Gap
- TbB12: 0 eV
- SrTb2S4: 2.88 eV
- TbTaO4: 4.0 eV
- TbCo9Si4: 0 eV
- Tb2O3: 3.8 eV
- Tb: 0 eV
- Cu3TbS3: 1.62 eV
- Mo3Tc: 0 eV
- Tc2Zr: 0 eV
- CdMoTeO6: 3.59 eV